LaS3Y is characterized by a bandgap of 2.0 eV.

What is the bandgap of LaFe4P12? It has none, as it is a metal.